Band gap
- LaCd3P3: 0.73 eV
- La0.75Y0.25: 0 eV
- LaBe13: 0 eV
- La3Ge2S8I: 3.1 eV
- LaS0.108Se0.892F: 2.23 eV
- La3TaO7: 4.6 eV